Ta2PdSe6
Energy gap: 0 eV

PdH
Energy gap: 0 eV

La3Pd4Si4
Energy gap: 0 eV

PdSn2
Energy gap: 0 eV

Po
Energy gap: 0 eV

PrFe4P12
Energy gap: 0 eV